The valence and conduction bands of La₂O₃ are separated by approximately 6.0 eV. With a band gap of 4.7 eV, BaLa₂ZnO₅ is a wide-gap material. LaOs₄As₁₂ has no band gap: it is a metal. La₂SnSe₅ has a 1.65 eV band gap. Kr is an insulator. Its band gap is 11.61 eV. KBi₃S₅ has a 1.26 eV band gap.